Forbidden gap
- tungsten carbide (WC): 0 eV
- MoC0.5: 0 eV
- lead(II) carbonate: 4.4 eV
- yttrium hypocarbide (Y₂C): 0 eV
- plutonium sesquicarbide (Pu₂C₃): 0 eV
- Y₂FeC₄: 0 eV
- LuB₂C₂: 0 eV
- potassium graphite: 0 eV
- dicerium tricarbide: 0 eV
- B4.3C: 2.09 eV